Consider CsLiMoO4, which has a band gap of 4.2 eV. The band gap in CsAgCl2 amounts to 4.17 eV. Cs2O has a band gap of 2.0 eV. E_g(CsGeB3O7) = 5.76 eV. CsBi2 is a metal (E_g = 0 eV). Another example is K2CsSb, with a band gap of 1.0 eV. For Cs3Bi2Cl9, the band gap is approximately 3.28 eV. What is the band gap of CsI? It is 6.2 eV. Cs2NaInCl6 is characterized by a band gap of 4.9 eV. Cs3ZnI5 is known to have a band gap of approximately 4.33 eV.